Laboratory data

Na2Mg2P3NO9 (P213, 300 K) was studied experimentally, and its unit cell equals a = 9.244 Å, 11.62 Å³ per atom.

TlPH2O4 (P-1, 210 K) was studied experimentally, and its unit cell equals 13.03 Å³ per atom.

C10H8Br2Fe (P21, 100 K) was studied experimentally, and its unit cell equals a = 6.229 Å, b = 10.024 Å, c = 7.835 Å.

H2Pb4CCl6O4 (P21/m) was studied experimentally, and its unit cell equals 18.94 Å³ per atom.

As2Se3 (C2/m) was studied experimentally, and its unit cell equals 23.13 Å³ per atom.

As measured, Hf5Ge3 (P63/mcm, polycrystal) is found to have a unit cell of a = 7.865 Å.

As measured, Mg2Si0.3Sn0.665Bi0.035 (Fm-3m, doped, cubic antifluorite) is found to have a unit cell of a = 6.61 Å.

As measured, Cs4U3Si4O17 (C2/m, 293 K) is found to have a unit cell of 17.72 Å³ per atom.

Cu4H5C5SI4N (C2/m, 293 K) was studied experimentally, and its unit cell equals 17.49 Å³ per atom.

As measured, FeNiGe (P63/mmc, powder, 300 K) is found to have a unit cell of a = 4.025 Å, c = 5.085 Å.

As measured, TbPO4 (I41/amd) is found to have a unit cell of a = 6.931 Å, c = 6.061 Å.

C10H10N2O2 (P21/c, 150 K) was studied experimentally, and its unit cell equals a = 8.901 Å, b = 7.666 Å, c = 6.984 Å.

CrSiTe3 (R-3, rhombohedral layered, hexagonal setting) was studied experimentally, and its unit cell equals a = 6.76 Å, c = 20.67 Å.

As measured, Zn0.94Co0.06S (P63mc, nanostructure, 295 K) is found to have a unit cell of a = 3.84 Å.

As measured, Ca0.94Y0.06F2.06 (Fm-3m, 293 K) is found to have a unit cell of a = 5.476 Å.

ErRh4B4 (I41/acd) was studied experimentally, and its unit cell equals a = 7.432 Å, c = 14.822 Å.